| Material | E_g (eV) |
|---|---|
| palladium(II) selenide | 0.2 |
| Li₂PdO₃ | 2.29 |
| UPdSn | 0 |
| GdPdBi | 0.08 |
| SrPd₂Bi₂ | 0 |
| LuPd₃ | 0 |
| Pm | 0 |
| PrO₂ | 2.0 |
| praseodymium (Pr) | 0 |
| PrMnO₃ | 1.0 |